Laboratory data

## LiNiCrF6 (P42/mnm)
Experimental results
unit cell: a = 4.612 Å

## DyGaO3 (Pnma, 293 K)
Experimental results
unit cell: a = 5.526 Å, b = 7.545 Å, c = 5.277 Å

## VP2H4O9 (P4/ncc, 293 K)
Experimental results
unit cell: a = 8.963 Å, c = 7.977 Å, 10.01 Å³ per atom

## CrRuCl6 (C2/m, 100 K)
Experimental results
unit cell: a = 5.97 Å, b = 10.313 Å, c = 6.05 Å

## TiTe2 (P-3m1)
Experimental results
unit cell: a = 3.777 Å, c = 6.498 Å, 26.76 Å³ per atom

## KRuF6 (R-3, powder)
Experimental results
unit cell: a = 7.46 Å

## NdVGe3 (P63/mmc, polycrystal)
Experimental results
unit cell: a = 6.215 Å, c = 5.64 Å

## KLiSe (P4/nmm)
Experimental results
unit cell: a = 4.517 Å, c = 7.241 Å, 24.62 Å³ per atom

## La2GeI2 (R-3m, 3-layer polytype)
Experimental results
unit cell: a = 4.465 Å, c = 32.591 Å

## C20H20F6O4PS12 (P-1, 293 K)
Experimental results
unit cell: 12.20 Å³ per atom

## Mg2C3 (Pnnm, powder)
Experimental results
unit cell: c = 3.728 Å

## FeBiO3 (R3c)
Experimental results
unit cell: a = 5.582 Å, c = 13.878 Å, 12.48 Å³ per atom

## Rh3Pb2Se2 (R-3m, 293 K)
Experimental results
unit cell: a = 5.721 Å

## NbC0.969 (Fm-3m)
Experimental results
unit cell: a = 4.469 Å

## PuRu3C (Pm-3m, polycrystal)
Experimental results
unit cell: a = 4.136 Å

## NbN (Fm-3m)
Experimental results
unit cell: a = 4.41 Å, 10.72 Å³ per atom

## K7AgW4O16 (P63mc, 296 K)
Experimental results
unit cell: a = 12.491 Å, c = 7.453 Å, 17.98 Å³ per atom

## BaIn2Te4 (Cccm, 298 K)
Experimental results
unit cell: a = 7.142 Å, b = 12.034 Å, c = 12.107 Å

## BaIn9Ir2 (P6/mmm, 293 K)
Experimental results
unit cell: a = 8.855 Å, c = 4.27 Å, 24.16 Å³ per atom

## C20H8Cl2Mn2O8S2 (P-1, 133 K)
Experimental results
unit cell: a = 8.247 Å, b = 8.872 Å, c = 9.558 Å

## CuH6C6N2O4 (C2/c, 20 K)
Experimental results
unit cell: 9.49 Å³ per atom

## CsWCl6 (C2/c)
Experimental results
unit cell: 28.68 Å³ per atom

## PbS (Fm-3m, powder)
Experimental results
unit cell: a = 5.93 Å

## Cs3AuO (P63/mmc)
Experimental results
unit cell: a = 7.83 Å, c = 7.06 Å, 37.49 Å³ per atom

## Y3CuSiSe7 (P63)
Experimental results
unit cell: a = 10.269 Å, c = 5.954 Å

## Y2TiSnO7 (Fd-3m)
Experimental results
unit cell: a = 10.239 Å

## PrB6 (Pm-3m, 300 K)
Experimental results
unit cell: a = 4.132 Å

## NdTaO4 (P2/c)
Experimental results
unit cell: a = 5.244 Å, b = 5.597 Å, c = 5.428 Å

## Lu2CoB6 (Pbam)
Experimental results
unit cell: a = 8.99 Å, b = 11.312 Å, c = 3.494 Å, 9.87 Å³ per atom

## Er2AlSi2 (Immm)
Experimental results
unit cell: a = 4.011 Å, b = 5.719 Å, c = 8.529 Å, 19.56 Å³ per atom

## CsSnCl0.3Br2.7 (Pm-3m)
Experimental results
unit cell: a = 5.783 Å

## NaLaSiSe4 (P21/c, 298 K)
Experimental results
unit cell: a = 9.813 Å